NaZrCuS3's band gap is 1.4 eV.

Another example is EuZrS3, with a band gap of 1.09 eV.

The valence and conduction bands of NaIn5S8 are separated by 2.4 eV.

The band gap of CuIn5S8 (1.3 eV) is narrower than that of Sr2MnGe2OS6 (3.2 eV).

GdSF and Li6PS5I have band gaps of 2.53 and 3.91 eV, respectively.

RbTaGeS5 and BaSn2S5 have band gaps of 1.92 and 2.35 eV, respectively.

AgLa3GeS7 has a band gap of around 2.5 eV.